Some typical values of the band gap are 0 eV for ScAlAu₂, 0 eV for Yb₂AlSi₂, 0 eV for Ca₂Al₃Si₄, 0 eV for LuAl₃, 12.65 eV for LiCaAlF₆ and 0 eV for CuAl.